Band gap
- SrIr₄In₂Ge₄: 0.25 eV
- Li₂GeO₃: 6.0 eV
- MnZn(GeN₂)₂: 2.6 eV
- Eu₃Ag₂Ge₂Se₈: 2.0 eV
- CoGeY: 0 eV
- GeS0.79Se0.21: 1.49 eV